Ir₅Th is metallic, so its band gap is 0 eV. V₃Ir is a metal (E_g = 0 eV). Ir₄Lu₅Si₁₀ is a metal (E_g = 0 eV). For Ir₆In₃₂S₂₁, E_g = 1.48 eV.